| compound | Curie-Weiss temperature [K], measured |
|---|---|
| GdZnPO (R-3m, give or take 1, from the magnetic susceptibility, on a single crystal) | -12 |
| Ta2CrO6 (P21/c, from the magnetic susceptibility, on a powder) | -30 |
| CaRuO3 (Pnma, from a modified Curie–Weiss fit, on a polycrystal) | -168 |
| UO2 (Fm-3m, on a bulk sample) | -220 |
| Ni2InSbO6 (R3, from the magnetic susceptibility, on a powder) | -184 |
| DyAgGe (P-62m, a mean over directions, from the magnetic susceptibility, on a single crystal) | -10 |
| Co3O4 (Fd-3m) | -110 |
| CaCr2O4 (Pmmn, from a Curie–Weiss fit, on a single crystal) | -564 |
| Ta2FeO6 (P42/mnm, give or take 1, along c, from the magnetic susceptibility, on a single crystal) | -8.1 |
| Tb2CoGa8 (P4/mmm, along a, with the field along a, from the magnetic susceptibility, on a single crystal, for Tb) | -58 |
| CuI2O6 (P21, fitted from 8 to 300 K, by magnetic susceptibility, on a powder) | -2.5 |
| ErAgGe (P-62m, along c, from the magnetic susceptibility, on a single crystal) | -36 |
| Ti4MnBi2 (I4/mcm, give or take 3, along c, from the magnetic susceptibility, on a single crystal) | -9 |
| EuAuAs (P63/mmc, along c, from a Curie–Weiss fit, on a single crystal) | 3.3 |
| EuSnP (P4/nmm, in a field perpendicular to c, by magnetic susceptibility, on a single crystal) | 19 |
| Sc2Mn2O7 (Fd-3m) | 77 |